| composition | Néel temperature [K], experimental |
|---|---|
| ErZrSb (I4/mmm, by neutron diffraction) | 13 |
| Tm5Ni2In4 (Pbam, of the Tm moments, for Tm) | 4.2 |
| Ho2Ni3Si5 (Ibam, roughly, of the Ho moments, by magnetic susceptibility, for Ho) | 6 |
| TmRh4B4 (P42/nmc, from heat capacity and thermal expansion) | 0.4 |
| LaTiO3 (Pnma, by SQUID magnetometry, on a nearly stoichiometric sample) | 146 |
| CsMnBr3 (P63/mmc, by neutron scattering) | 8.32 |
| Tm5Pd2In4 (Pbam, by magnetic susceptibility, on a polycrystal) | 4.3 |
| Er (P63/mmc) | 84 |
| RbVCl3 (P63/mmc, give or take 1, by neutron scattering) | 19 |
| TbSb (Fm-3m, by neutron diffraction) | 14 |
| CeCo2P2 (I4/mmm, of the Co moments, by susceptibility and neutron diffraction, on a powder, for Co) | 440 |
| MnAsRh (P-62m, of the Mn moments, by magnetisation and neutron diffraction, for Mn) | 238 |
| ErCo2Ge2 (I4/mmm, of the Er moments, by heat capacity, on a single crystal, for Er) | 4.5 |
| DyNiSi2 (Cmcm, of the Dy moments, by magnetic measurements, on a polycrystal, for Dy) | 25 |
| Cr2Se3 (R-3, roughly, on a bulk sample) | 43 |
| UGeSe (I4/mmm, by magnetic measurements) | 40 |
| YMn6Sn6 (P6/mmm, by neutron diffraction, on a single crystal) | 345 |
| CaFeO3 (Pnma) | 115 |
| LiFeGe2O6 (P21/c) | 20.2 |
| Na2MnGe2Se6 (I4/mcm) | 11 |
| MnS2 (Pa-3, by neutron diffraction) | 48.2 |
| DyNiSn (Pnma, of the Dy moments, by neutron diffraction, on a single crystal, for Dy) | 6.5 |
| TlCr5Se8 (C2/m, roughly, by magnetic measurements) | 55 |
| NiSi2Tm (Cmcm, of the Tm moments, by magnetic measurements, on a polycrystal, for Tm) | 3.5 |